Experimental results

## NbTaTiV (Im-3m, McMillan)
Experimental results
electron–phonon coupling constant: 0.63

## Sn0.921In0.079Te (Fm-3m, McMillan)
Experimental results
electron–phonon coupling constant: 0.57